For K2Au4CdS4, $E_g$ = 2.79 eV. Consider Cd0.245Hg0.755Te, which has an energy gap of 0.14 eV. CdAlInS4's energy gap is 3.2 eV. The energy gap is 2.1 eV in ZnCdSe2, against 1.75 eV in Cu2CdGeS2.4Se1.6. Ca2CdP2's energy gap is about 1.98 eV. Cd4GeSe6 has a 1.77 eV energy gap. SrCdSnS4 and Ba2CdTeO6 have energy gaps of 2.05 and 3.3 eV, respectively. Take the energy gap of CsCdYSe3 to be about 2.54 eV.